How wide is the band gap in Ga0.4In1.6Se3? It's 2.04 eV. Take the band gap of GaNb4S8 to be 0.13 eV. GaV is a metal, with no band gap. For Ga1.04In0.96P2, $E_g$ = 1.9 eV.